LaZnPO
Band gap: 1.5 eV

Cs₂SnP₂Se₆
Band gap: 2.06 eV

CdP₄
Band gap: 1.0 eV

Zn₂PN₃
Band gap: 3.7 eV

ScP
Band gap: 1.1 eV

Ag1.5Cu1.5PS4
Band gap: 2.37 eV

Mg₂PN₃
Band gap: 5.0 eV

Rb₆(PS₅)(P₂S₁₀)
Band gap: 2.3 eV

Cd₂P₂Se₆
Band gap: 2.28 eV

NiPS₃
Band gap: 1.6 eV